The gap is 2.96 eV for V₂Zn₃O₈, 1.7 eV for zinc silicon arsenide (ZnSiAs₂), 3.81 eV for Li0.95Zn0.05Ge1.95Ga0.05N3, 3.04 eV for CZSiS, 3.78 eV for Rb₂ZrCl₄Br₂, 5.8 eV for zirconia, 0 eV for Zr₃Bi, 0.1 eV for zirconium diiodide, 0 eV for ZrRuAs and 1.16 eV for ZrSnS₃.